Experiments find that KCl (Fm-3m, 298.15 K) has a Grüneisen parameter of 1.6. Experiments find that LiBr (Fm-3m, 298.15 K) has a Grüneisen parameter of 1.7.